CdSnAs₂ exhibits a band gap of about 0.26 eV.

The band gap of RhAs₂ is 1.15 eV.

Ba₂AsSbSe₅ has a band gap of around 1.43 eV.

GaP0.5As0.5 possesses a band gap of about 2.03 eV.